Take the band gap of LuFe2O4 to be 0.5 eV.

The band gap of lutetium bismuthide is 0 eV, as it is metallic.

The band gap of Ir3Lu is 0 eV, as it is metallic.

Ir2Lu is metallic, so its band gap is 0 eV.

Lutetium aluminum garnet is known to have a band gap of 7.0 eV.

With a band gap of 2.06 eV, LuFeO3 is a semiconductor.